Values from experiment

Measurements on NaMgBO3 (C2/c, powder, 295 K) yield a unit cell of a = 5.013 Å, b = 8.801 Å, c = 5.528 Å.
By experiment, one obtains for Mg5Rh2 (P63/mmc) a unit cell of a = 8.536 Å, c = 8.025 Å, 18.09 Å³ per atom.
By experiment, one obtains for Li3As (P63/mmc, powder, 293 K) a unit cell of c = 7.799 Å.
Measurements on C3H4N5 (P21/c, 100 K) yield a unit cell of 9.92 Å³ per atom.